CoSb2's band gap is 0.17 eV. CoSe2 is a metal (Eg = 0 eV). Co2MnSi is metallic, so its band gap is 0 eV. CoNi2S4 has a band gap of 0 eV. It is a metal. LaCo2AsN is a metal (Eg = 0 eV). For BaCoSO, the band gap is around 1.3 eV.